Zirconium monosilicide has a gap of 0 eV. It is a metal.

Distrontium magnesium disilicate is known to have a gap of approximately 7.0 eV.

Magnesium silicide (Mg2Si) has a 0.78 eV gap.

The gap of Tb2Al3Si2 is 0 eV, as it is metallic.

The gap of Ba8Si46 is 0 eV, as it is metallic.

URu2Si2 is a metal, with no gap.

Cu2SrSiS4 is a wide-gap material whose gap is 3.04 eV.

For Cu2PbSiS4, Eg = 1.69 eV.

The gap of Ir2Si2Th is 0 eV, as it is metallic.

IrSi3As3 (Eg = 1.2 eV) is a semiconductor.